The accepted value for the bandgap of BaFe2Se3 is about 0.25 eV. Cu2.03Zn1.04Ge0.66Si0.31Se4 is a semiconductor whose bandgap is around 1.47 eV. What is the bandgap of PbTe0.45Se0.35S0.2? It is around 0.34 eV. The valence and conduction bands of CsCdDySe3 are separated by approximately 2.57 eV. For CuIn3Se5, the bandgap is about 1.21 eV. Take the bandgap of Cu2.07Zn1.06Ge0.86Si0.10Se4 to be 1.36 eV.